Titanium monoarsenide is a metal, with no band gap.

Ti3Co has a band gap of 0 eV. It is a metal.

The band gap of TiNi2Sn is 0 eV, as it is metallic.

The band gap in Rb2TiCu2S4 amounts to about 2.19 eV.